The gap of In2O3 (2.8 eV) is narrower than that of BaZr0.92Fe0.08O3 (3.2 eV).

Li2MgGeO4 is an insulator. Its gap is about 5.47 eV.

Y4Ti(SeO)4 exhibits a gap of about 0.32 eV.